BiOBr (P4/nmm, powder, diffuse reflectance) by measurement -> band gap 2.83 eV
CuInS2 (I-42d, film, chalcopyrite, external quantum efficiency derivative) by measurement -> band gap 1.48 eV